Table 1. Bandgap of some solids
Material	$E_g$ (eV)
AgGaO2 (β)	2.18
BiAgOS	1.5
AgCd2GaSe4	1.7
silver monobromide	2.6